Laboratory data

[measured] Ni (Fm-3m, surface, (111) face, fcc): work function = 5.35 eV